The band gap of CePt3B is 0 eV, as it is metallic.

PrPt2B2C is a metallic conductor, and has no band gap.

Pr2TeO6 is a wide-gap material whose band gap is 3.7 eV.

Praseodymium scandate (PrScO3) is a wide-gap material. Its band gap is around 4.74 eV.

Praseodymium(III) oxide (Pr2O3)'s band gap is about 3.8 eV.

The accepted value for the band gap of PrMnO3 is around 1.0 eV.